For BaGa2SiS6, the band gap is 3.75 eV.

Li2MnSn3S8 is a semiconductor. Its band gap is 1.28 eV.

The conduction band of zirconium trisulfide (ZrS3) lies 2.1 eV above its valence band.

La3AsS5Br2 is a semiconductor with a band gap of 2.83 eV.